Task: give the experimental result for BaFe2As2 (I4/mmm, to a collapsed tetragonal phase, at 300 K, by high-pressure x-ray diffraction, on a powder).
Answer: transition pressure 26 GPa

Q: What transition pressure has been measured for FeS (P-62c, to an orthorhombic MnP-type structure, at room temperature)?
A: 3 GPa.

Task: give the experimental result for LaSe (Fm-3m, to the CsCl type, by synchrotron x-ray diffraction, on a powder).
Answer: transition pressure 19 GPa

Task: give the experimental result for CdO (Fm-3m, to the B2 (CsCl) structure, by compression in a diamond-anvil cell).
Answer: transition pressure 90.6 GPa